Measurements on WS2 (P63/mmc, monolayer, photoluminescence, 300 K) yield an optical gap of 1.96 eV. Measurements on ZnPS3 (C2/m, taking the gap as direct, at room temperature, from a Tauc plot of absorption, on a single crystal) yield an optical gap of 3.3 eV. By experiment, one obtains for Cd0.99Sn0.01O (Fm-3m, doped, rocksalt, UV-visible absorption, 300 K) an optical gap of 2.77 eV. By experiment, one obtains for Y2Mo4O15 (P21/c, roughly, from a Tauc plot for an indirect gap, at an unstated temperature, by diffuse reflectance, on a powder) an optical gap of 3.5 eV. Measurements on C8H6Cl2N2 (Pca21, polarized transmittance, along b, 294 K) yield an optical gap of 3.8 eV. By experiment, one obtains for V2Cu3O8 (P-1, for indirect transitions, at an unstated temperature, from a Tauc plot, on a film) an optical gap of 1.8 eV. Measurements on Cs2SnCl6 (Fm-3m, powder, cubic vacancy-ordered perovskite, optical absorption) yield an optical gap of 4.4 eV. By experiment, one obtains for CdO (Fm-3m, film, optical absorption) an optical gap of 2.36 eV. Measurements on Nb3Se12I (P4/mnc, optical conductivity edge) yield an optical gap of 0.5 eV. Measurements on Ba0.999Eu0.001ClI (Pnma, exciton peak in VUV luminescence excitation spectrum, 77 K) yield an optical gap of 6.0 eV. By experiment, one obtains for TiBrO (Pmmn, roughly, between 4 and 300 K, by optical transmittance, on a single crystal) an optical gap of 2.0 eV. By experiment, one obtains for BaPb0.55Sn0.45O3 (Imma, film, absorption edge in optical conductivity from UV-visible transmittance) an optical gap of 1.73 eV.